Some typical values of the energy gap are 2.9 eV for Na2ZnSe2 and 2.26 eV for ZnTe.